Values from experiment

Researchers measured CaIr0.7Pt0.3O3 (Cmcm) and found that its highest zone-centre phonon is 688 cm⁻¹. When Cs2AgBiCl6 (Fm-3m, powder) is measured, the highest zone-centre phonon is 282 cm⁻¹.